CrB₂ has a band gap of 0 eV. It is a metal.

Consider B₄C, which has a band gap of approximately 2.09 eV.

K₃Ta₃B₂O₁₂ has a band gap of approximately 4.0 eV.

UB₄ is metallic, so its band gap is 0 eV.